Gap
- Li4WO5: 4.0 eV
- Cu2WO4: 1.97 eV
- W: 0 eV
- CsNbWO6: 3.5 eV
- Ba1.25Sr0.75ZnWO6: 3.34 eV
- IrW3: 0 eV